Experimental results

Zn5P6H22N2O22 (P-1, 293 K) was studied experimentally, and its unit cell equals 10.8 Å³ per atom. Rb2Hg2PdBr8 (C2/m) was studied experimentally, and its unit cell equals a = 11.85 Å. Zn0.49Cd0.51Te (F-43m, film) was studied experimentally, and its unit cell equals a = 6.32 Å. NiTe (P63/mmc, 293 K) was studied experimentally, and its unit cell equals a = 3.96 Å, c = 5.35 Å. BaSn0.666Sc0.334O2.833 (Pm-3m, 295 K) was studied experimentally, and its unit cell equals a = 4.14 Å. As measured, Ti2Al0.49Ga0.51C (P63/mmc) is found to have a unit cell of a = 3.06 Å, c = 13.49 Å. As measured, Na3MnPCO7 (P21/m, powder, 300 K) is found to have a unit cell of a = 8.99 Å, b = 6.74 Å, c = 5.16 Å. K2AuSb (Cmcm, powder) was studied experimentally, and its unit cell equals b = 7.86 Å. ZnInCuSe3 (F-43m) was studied experimentally, and its unit cell equals a = 5.75 Å. As measured, NaFePO4 (Pnma, 296 K) is found to have a unit cell of a = 10.41 Å, b = 6.22 Å, c = 4.95 Å, 11.4 Å³ per atom. TmCrO3 (Pnma, powder, 295 K) was studied experimentally, and its unit cell equals a = 5.51 Å, b = 7.51 Å, c = 5.21 Å. As measured, USb2O6 (C2/m) is found to have a unit cell of 15.0 Å³ per atom.